Li2In2SiS6
Band gap: 3.61 eV

EuAuIn
Band gap: 0 eV